Cadmium oxide's bandgap is about 0.84 eV.

Calcium diantimonide (CaSb2) has a bandgap of 0 eV. It is a metal.

It takes around 0.34 eV to lift an electron across the bandgap of calcium iridate.

The valence and conduction bands of calcium thioaluminate are separated by 4.63 eV.